HgGa₂Se₄ is a semiconductor with a band gap of 1.95 eV.

Y₄Ti(SeO)₄'s band gap is about 0.32 eV.

GeS0.63Se0.37's band gap is 1.42 eV.

It takes about 0.32 eV to lift an electron across the band gap of PbBi₂Se₄.